| Material | Bandgap (eV) |
|---|---|
| KCdCO3F | 5.11 |
| LaC2 | 0 |
| C8H6Cl2N2 | 3.8 |
| SiC (α) | 3.0 |
| CaNbO2N | 2.0 |
| CaAu5 | 0 |
| CaBi4Ti4O15 | 3.36 |
| Ca2CdAs2 | 1.0 |
| Ca6As1.01Sb0.99N2 | 1.5 |
| Ca0.95Mn0.05MoO4 | 3.76 |